For LaIrSi, the band gap is zero.

What is the band gap of lanthanum disilicide? It has none, as it is a metal.

LaPb3 has a band gap of 0 eV. It is a metal.

How wide is the band gap in LaFS0.81Se0.19? It's about 2.53 eV.

LaRh2 has a band gap of 0 eV. It is a metal.

Dilanthanum triselenide (La2Se3)'s band gap is about 2.3 eV.

LaRhIn5 is a metal, with no band gap.

The band gap of LaFS0.51Se0.49 is 2.35 eV.

Dilanthanum tritelluride exhibits a band gap of 1.4 eV.

The band gap in K2La2Ti3O10 amounts to 3.6 eV.